Some typical values of the band gap are 1.11 eV for Rb2Au2I6 and 2.22 eV for Rb3AuP2Se8.